Values from experiment

[lab-measured] Fe2O3 (R-3c, powder): Linear incompressibility of the hexagonal a axis of hematite, -a dP/da at zero pressure (positive: a shrinks under pressure), from an Eulerian finite-strain fit to the corundum-type phase below 50 GPa: value = 749.5 GPa
[lab-measured] Bi2TeSe2 (R-3m, powder): zero-pressure bulk modulus B0 of the R-3m phase, from a Birch-Murnaghan fit of its volume against pressure with B0' fixed at 4, at room temperature: value = 44.5 GPa
[lab-measured] Fe2O3 (R-3c): Lowest pressure at which Cmcm post-perovskite Fe2O3 was seen to survive on decompression at room temperature; at lower pressures it reverts to R-3c hematite (a limit of metastability, not an equilibrium boundary): value = 26 GPa
[lab-measured] KH (Fm-3m, powder): Pressure at which rock-salt KH (KH-I) transforms to the CsCl-type phase (KH-II) on compression: value = 5 GPa
[lab-measured] MgSO4(H2O) (C2/c, monoclinic kieserite type (alpha)): monoclinic C2/c alpha to triclinic beta, second order: value = 2.72 GPa
[lab-measured] SnAu5 (R32): Slope of uniaxial stress against axial strain in Au5Sn at room temperature (Young's modulus; tensile stress and strain positive), derived from the nanoindentation modulus with a literature Poisson's ratio. Not resolved along [1-100]: value = 76 GPa
[lab-measured] ZnSiP2 (I-42d, powder, 295 K): Zero-pressure bulk modulus B0 of chalcopyrite ZnSiP2 from a third-order Birch-Murnaghan fit of cell volume against pressure at room temperature (fitted with B0' = 6.3): value = 97.5 GPa
[lab-measured] HgS (P3121, powder): Approximate pressure at which the band gap of cinnabar HgS, which narrows on compression, is assigned as changing from direct (below) to indirect (above): value = 8 GPa
[lab-measured] Ti (P63/mmc, powder, 295 K): Pressure at which hcp (alpha) Ti begins to transform to omega (P6/mmm) Ti on compression at room temperature in a nearly hydrostatic argon medium (an onset with large hysteresis, not the equilibrium pressure): value = 10.5 GPa
[lab-measured] CeAlSi (I41md, tetragonal noncentrosymmetric I41md): ferromagnetic to paramagnetic transition: value = 20 GPa
[lab-measured] V3O5 (P2/c, monoclinic Magneli phase, insulating P2/c to metallic phase, 300 K): insulator-to-metal transition at room temperature, from discontinuity of reflectivity at 1600 cm-1: value = 6 GPa
[lab-measured] AgCl (Fm-3m, powder, 573 K): Pressure at which compressed AgCl takes the CsCl-type (B2) structure at 573 K. It is reached from rocksalt by way of KOH-type and TlI-type intermediate phases, so this is the pressure of the last step, TlI type (B33) to CsCl type; the CsCl type lies on the high-pressure side: value = 13.5 GPa
[lab-measured] CdTe (F-43m, zincblende/cinnabar to rock-salt, 300 K): onset of transition to the rock-salt phase on compression: value = 4 GPa
[lab-measured] Cr2FeS4 (Fd-3m, powder): Approximate pressure at which the Fe2+ moments of spinel FeCr2S4 begin to collapse, together with metallization, under compression in a diamond anvil cell (not biaxial strain); from 7 to 10 GPa high-spin spinel, nonmagnetic spinel and a Cr3S4-type phase coexist: value = 7 GPa
[lab-measured] CeRhIn5 (P4/mmm, tetragonal 115 structure): antiferromagnetic to superconducting ground state, where TN(P) meets Tc(P): value = 1.95 GPa
[lab-measured] BaFeO3 (Pm-3m, powder): Pressure above which cubic BaFeO3 changes from a helical magnet that a weak field makes ferromagnetic to an antiferromagnet that persists in 3 T, near liquid-helium temperature: value = 3 GPa